The band gap is 0.75 eV for Se0.5Te0.5, 3.21 eV for Bi2TeO5, 0.22 eV for Cd0.2945Hg0.7055Te, 0.7 eV for Hg5In2Te8, 1.0 eV for diindium tritelluride (In2Te3) and 2.6 eV for Hg3Te2UCl6.